For LiBa₂InS₄, the band gap is about 3.05 eV.

Tl₂SnS₃ is known to have a band gap of approximately 1.44 eV.